Y₂I₂C₂ has no band gap: it is a metal.

E_g(Y₃GaO₆) = 5.49 eV.

Y₂Ni₇ is a metal, with no band gap.

YRu₄P₁₂ is a metal, with no band gap.

For Pt₂Y, the band gap is zero.

The band gap of strontium yttrium niobate is around 3.9 eV.